Take the gap of Zn₂NF to be 2.8 eV.

YbOs₄Sb₁₂ is a metal, with no gap.

The conduction band of YbMnO₃ lies 1.35 eV above its valence band.

The gap of Yb is 0 eV, as it is metallic.

Take the gap of Yb₂O₃ to be around 4.9 eV.

The gap of YbCu₂Si₂ is 0 eV, as it is metallic.